Going from AsSBr to Cs2LiYBr6, the band gap rises from 2.5 eV to 5.7 eV.

The conduction band of Cs2NaLu0.995Ce0.005Br6 lies approximately 6.46 eV above its valence band.

CsSnBrCl2 is a semiconductor with a band gap of 2.42 eV.

E_g(Cs2SnCl4.25Br1.75) = 3.77 eV.

Another example is CrBr3, with a band gap of 1.48 eV.

Take the band gap of PbBr2 to be 4.23 eV.

For Tl2TeBr6, E_g = 2.06 eV.

Another example is SrIBr, with a band gap of 5.7 eV.

Another example is Bi4BrI3O4, with a band gap of 1.78 eV.